LaOCuSe
Band gap: 2.8 eV

Sr0.97La0.03TiO3
Band gap: 3.12 eV

LaAlGe
Band gap: 0 eV

LaBi2ClO4
Band gap: 2.79 eV